Task: give the experimental result for Ca(OH)2 (P-3m1, powder, at 589 nm, in the basal plane).
Answer: refractive index 1.573

Task: give the experimental result for CaH2CClO3 (C2/m, at 589 nm, middle principal value).
Answer: refractive index 1.645